Table 8. Energy gap of some solids
Material	Eg (eV)
LaSi₁₀	0
lanthanum monoxide (LaO)	0
LaMgNi₄	0
LaPt₅	0
La₂Co₂Se₂O₃	1.4
LaFS0.81Se0.19	2.53